Cd0.45Mg0.55Se's band gap is 2.82 eV. The conduction band of Hg0.316Cd0.684Se lies approximately 1.03 eV above its valence band. Cs₂Cd₃Te₄ has a wider band gap (2.45 eV) than Cu2CdGeS3.2Se0.8 (1.88 eV). For Al₂CdSe₄, the band gap is 2.95 eV. CdSe0.4Te0.6 is known to have a band gap of approximately 1.4 eV.